Bandgap
- Lu2SO2: 4.48 eV
- holmium sesquisulfide (Ho2S3): 2.58 eV
- Cu2ZnSn0.1Ge0.9S4: 2.2 eV
- Cu2SrSiS4: 3.04 eV
- yttrium monosulfide (YS): 0 eV
- CeYbS3: 1.3 eV
- Ba2As1.25Sb0.75S5: 1.82 eV
- Na6Pb3(PS4)4: 2.7 eV
- HfS0.51Se1.49: 1.35 eV
- ZrSnS3: 1.16 eV